The band gap of SiB3 is about 2.0 eV. Mo2NiB2 has no band gap: it is a metal.